TlInTe2 is a semiconductor whose bandgap is 0.86 eV. Cu0.75Ag0.2InTe2's bandgap is 0.93 eV. AgIn5Se8 possesses a bandgap of 1.1 eV. Ga1.4In0.6O3 has a bandgap of around 3.98 eV. Ga1.8In0.2O3 is a wide-gap material whose bandgap is approximately 4.36 eV. CePt2In7 has a bandgap of 0 eV. It is a metal. Ba2GdInSe5 is a semiconductor. Its bandgap is approximately 2.24 eV. For InTlSnS4, E_g = 1.8 eV. The bandgap of Sr2InSbO6 (4.2 eV) is narrower than that of Cs2NaInCl6 (4.9 eV).